Take the bandgap of PbTa₂V₂O₁₁ to be around 2.24 eV. TaGe₂ has no bandgap: it is a metal. TaON (P21/c) is a semiconductor. Its bandgap is 2.4 eV. PbS₃Ta is metallic, so its bandgap is 0 eV.